composition	value (experimental) [GPa]
MoSe2 (R3m, powder): Bulk modulus of MoSe2 in the trigonal prismatic 2H phase (P63/mmc) at zero pressure, from a third-order Birch-Murnaghan fit to about 60 GPa with B' = 5.6; the 2H phase's own value, not a difference from the R3m phase	62
ZnSiP2 (I-42d): Pressure at which a compressed ZnSiP2 crystal, transparent red at ambient pressure and translucent dark red at 7.5 GPa, is seen to have turned opaque black, still in the chalcopyrite phase (visual observation, not a measured gap)	16.7
CuSbS2 (Pnma): Zero-pressure axial modulus of the c axis (14.51 A, normal to the (001) plane) under hydrostatic pressure up to 10.7 GPa, not biaxial strain. Third-order Birch-Murnaghan fit with K' = 15, on the scale of a volume modulus (linear compressibility is 1/(3K)); positive means that c shortens under pressure	33
BaTi(SiO3)3 (P-6c2): Axial modulus Kc of the c axis under hydrostatic pressure from 0 to 4.1 GPa, defined as one third of the inverse linear compressibility, so c shrinks as d(ln c)/dP = -1/(3 Kc) at zero pressure	143.3
H2O (Pn-3m, ice-VII to ice-X): onset of continuous ice-VII to ice-X transition from 1H shift discontinuity	73
CuSbS2 (Pnma): Hydrostatic pressure above which orthorhombic Pnma CuSbS2 transforms reversibly to a monoclinic P21 structure, with a 2.2% contraction of the cell volume	11
GaAgTe2 (I-42d, powder): Pressure at which the diffraction peaks of chalcopyrite AgGaTe2 have vanished on compression, completing the transition that starts near 4 GPa	5.09
CH4N2S (Pnma): Pressure at which ambient thiourea (phase V, Pnma, Z = 4) transforms to the high-pressure phase VI on compression	0.34
Mn3(SiTe3)2 (P-31c, powder, 300 K): Pressure at which trigonal P-31c Mn3Si2Te6 is first seen to have transformed to a monoclinic (C2/c) structure on compression at 300 K; it is still trigonal at 13.2 GPa	14.6
Nb3Ga (Pm-3n, powder): Hydrostatic (not uniaxial) compression of A15 Nb3Ga: pressure per unit fractional decrease of cell volume, -V dP/dV (the bulk modulus), from high-pressure X-ray diffraction. Positive means the cell shrinks under pressure	198
Cu2OSeO3 (P213, cubic to monoclinic): cubic to monoclinic	7
InP (F-43m, 295 K): Pressure at which zinc-blende InP transforms to the rock-salt structure on compression at room temperature	10.8
Na2Mg(CO3)2 (R-3): Zero-pressure bulk modulus from the fall of cell volume under hydrostatic pressure in helium up to 13.66 GPa at room temperature (second-order Birch-Murnaghan fit, K' fixed at 4, V0 = 348.6 A^3)	71.1
C18H12 (C2/c, powder): Highest hydrostatic pressure reached (helium medium) up to which chrysene keeps its ambient monoclinic lattice, compressing continuously with no structural transition in powder X-ray diffraction; a lower bound on its stability range, not a transition pressure	20
HgS (P3221, powder): Zero-pressure bulk modulus K0 of cinnabar, -V dP/dV, from an equation-of-state fit to the shrinking of its cell volume under pressure, with K' fixed at 4 (uncertainty 4 GPa)	37
BaO (Fm-3m, powder): Pressure at which rocksalt (B1) BaO transforms on compression to the hexagonal NiAs-type (B8) phase, the upper limit of the rocksalt phase	10
LaSi2Ru3 (P6/mmm, powder): Approximate pressure at which a possible subtle transition from P6/mmm to a slightly distorted hexagonal structure begins on compression at room temperature, with a jump in c between 14.1 and 17.3 GPa (the paper's abstract puts it above about 11.5 GPa; freezing of the neon medium may contribute)	14
Te (P3121, trigonal Te-I to Te-II, 300 K): Te-I to Te-II structural transition from jump of dc conductivity	4.3
Sb2Te3 (R-3m, powder, rhombohedral tetradymite type): electronic topological transition within the rhombohedral phase	3.7
Y2O3 (C2/m, powder, 295 K): Zero-pressure bulk modulus K0 of monoclinic B-type Y2O3 from the fall of its volume under hydrostatic pressure at room temperature (second-order Birch-Murnaghan fit, K0' fixed at 4, V0 = 69.0 Å3 per formula unit)	159
ZrH2 (I4/mmm, powder): Highest hydrostatic pressure reached, up to which the tetragonal I4/mmm structure persists with no phase transition (a lower bound on its stability range, not a transition pressure)	34.9
TiO2 (P21/c, powder): Pressure at which rutile TiO2 turns into the baddeleyite (P21/c) phase on room-temperature compression; baddeleyite is the high-pressure side. An observed onset, not an equilibrium boundary: on release it goes to the alpha-PbO2 form at 7 GPa	12
NbC (Fm-3m, powder): Zero-pressure bulk modulus B0 = -V dP/dV of rock-salt NbC, fitted to the shrinkage of the cell volume under compression up to 38 GPa at room temperature (positive: volume falls as pressure rises)	281
Ag2Te (P21/c, powder): Bulk modulus of the P21/c phase from its volume shrinkage under hydrostatic compression to about 2 GPa (Birch-Murnaghan fit, pressure derivative fixed at 4)	66.48